formula	value (experimental) [eV]
GaP (F-43m): Height above the valence-band maximum of the hole-trap level attributed to the isolated Ga vacancy in GaP (tentatively its +/0 thermal transition)	0.64
Fe2O3 (R-3c, film): Indirect band gap of hematite films with a Ge content Ge/(Ge+Fe) below 6%, unchanged from undoped films within 0.03 eV	2.04
Al2GaN3 (P63mc, film, 10 K): Photon energy of the 10 K luminescence peak assigned to an electron falling from the triply positive nitrogen vacancy to a neutral Mg acceptor in Mg-doped Al0.7Ga0.3N; the transition from the conduction band (or shallow donors) to the same acceptor lies at 4.96 eV. It is an optical transition energy, not a formation energy	4.1
AlN (P63mc, film): Low-temperature photoluminescence energy (band-to-band transition) of a (0001) GaN/AlN superlattice with equally thick GaN and AlN layers, for the thinnest layers of a series stated to run from 1.5 to 5 nm each (1.5 nm is about 6 cation planes); the energy falls as the layers thicken	3.65